CaMg2N2
Bandgap: 3.2 eV

Th3N4
Bandgap: 1.7 eV

BaZrN2
Bandgap: 1.97 eV

Bi2O2NCN
Bandgap: 1.8 eV

MnCN2
Bandgap: 3.4 eV

Sr(ZnN)2
Bandgap: 1.6 eV

Ti3N4
Bandgap: 0.93 eV

Zn2PN3
Bandgap: 3.7 eV

AlN
Bandgap: 6.2 eV

Zn0.07Ga0.93N0.93O0.07
Bandgap: 2.89 eV